Cd0.56Mg0.44Se's band gap is 2.7 eV.

The band gap of HgMg is 0 eV, as it is metallic.

The valence and conduction bands of Mg(ScS2)2 are separated by around 3.0 eV.

What is the band gap of magnesium silicon nitride (MgSiN2)? It is about 5.6 eV.

Magnesium diboride (MgB2) is a metal, with no band gap.

The conduction band of Mg3Sb1.2Bi0.8 lies approximately 0.24 eV above its valence band.

The valence and conduction bands of magnesium dibromide are separated by about 8.2 eV.

The accepted value for the band gap of MgDy2S4 is 2.38 eV.

Tristrontium magnesium disilicate is an insulator. Its band gap is 5.96 eV.

The valence and conduction bands of Na4MgSi2Se6 are separated by 2.85 eV.